Table 6. Gap of some solids
Material	E_g (eV)
Cu2NiSnSe4	1.1
Yb2Ni12As7	0
Ni3Sn	0
NiF2	9.0
NiTa2	0
NiAl2O4	3.34